Na2Ca2(CO3)3
Energy gap: 6.05 eV

Cd2P3I
Energy gap: 1.74 eV

copper cadmium germanium sulfide
Energy gap: 2.05 eV

cadmium fluoride
Energy gap: 8.0 eV